- TiAl (P4/mmm, polycrystal, 295 K): Lattice parameter a of the four-atom face-centred L10 cell (√2 times the primitive a) of γ-TiAl holding 2.0 at% W and 52.1 at% Al; an absolute value, with W found to have a negligible effect on a, c and c/a relative to binary TiAl: value (experimental) 0.3998 nm
- KI (Fm-3m, 80 K): Peak wavelength of the C absorption band of Pb2+ centres in Pb2+-doped KI single crystals at 80 K: value (experimental) 273.1 nm
- C (R-3m, powder, along c): Interlayer spacing d002 of graphite with 1.16 at.% substitutional boron (ideal pure graphite 0.3354 nm; the less well graphitised undoped control 0.33654 nm): value (experimental) 0.33547 nm
- NbRu (Pm-3m, 1148 K): Lattice constant c of tetragonal (P4/mmm, two-atom cell) NbRu at 875 degC, just below the transition; lengthened from a = 0.3176 nm of the cubic CsCl-type phase at 900 degC: value (experimental) 0.3307 nm
- GeRh (Pnma): Cubic lattice constant a of RhGe after the change from Pnma to the metastable B20 (FeSi-type, P2_13) structure, at room temperature and ambient pressure: value (experimental) 0.4859 nm
- Al2O3 (R-3c, powder): Wavelength of the longer-wavelength maximum of the two-peaked visible absorption band assigned to Mn3+ in Mn-doped corundum (a transition of the dopant, not the band edge; at most 0.05% Mn in the growth medium): value (experimental) 527 nm
- TiAl2O5 (Cmcm, powder): Approximate wavelength of the optical absorption edge of Ni-doped Al2TiO5 (Al2-2xNixTi1+xO5, x = 0.1 to 0.4; Ni2+ plus Ti4+ replace two Al). Ni moves the edge to longer wavelength (lower energy) from below 400 nm in the undoped oxide, further with more Ni; the added absorption includes Ni2+ d-d bands, so it is not a band-to-band gap: value (experimental) 500 nm
- TiAl2O5 (Cmcm, powder): Wavelength of the lowest spin-allowed d-d absorption band, 3A2(F) to 3T2(F), of octahedral Ni2+ in Al2TiO5 (Al2-2xNixTi1+xO5, x = 0.1 to 0.4; Ni2+ plus Ti4+ replace two Al). It is a transition within the dopant ion, below the host's absorption edge: value (experimental) 1282 nm
- ZrCu (Pm-3m): Lattice constant b (unique axis) of the monoclinic Cm martensite (16-atom cell) formed by quenching CsCl-type CuZr: value (experimental) 0.8589 nm
- TiAl (P4/mmm): Basal edge a of the four-atom face-centred L1_0 cell (sqrt(2) times the primitive a) of TiAl with 9.7 at.% Zr and 46.8 at.% Al; Zr-free TiAl has 0.4000 nm: value (experimental) 0.40716 nm
- InSb (F-43m): Spread in position, perpendicular to the bond, of the first-neighbour Sb atoms around a Ga atom in InSb with 0.5% of In replaced by Ga (a width, not a net shift; the spread along the bond was fixed at 0.005 nm from XAFS): value (experimental) 0.036 nm
- LiTaO3 (R3c): Peak wavelength of the in-gap absorption band attributed to the d-d crystal-field transition within the Fe2+ dopant in near-stoichiometric LiTaO3 doped with Fe (Fe/Ta 120 to 650 ppm by weight) and co-doped with 0.7 to 0.9 mol% Mg: value (experimental) 1125 nm